Table 9. Band gap of some solids
Material	$E_g$ (eV)
SrCaTa₂(NO₂)₂	2.35
SrPtAs	0
SrSi₂O₂N₂	5.88
Sr₂MnGe₂O₇	3.5
Sr3.00N0.92O0.060Sb1.00	1.15
Sr₂PbO₄	1.75